Gd2SiO5 has a forbidden gap of approximately 5.95 eV. Another example is CuAl0.75Ga0.25O2, with a forbidden gap of around 3.17 eV.